Table 2. Band gap of some solids
Material	E_g (eV)
Fe₂Mo₃O₈	1.0
K₂Fe₄O₇	1.44
FeNb₂O₆	2.08
Fe₂Ge₂Yb	0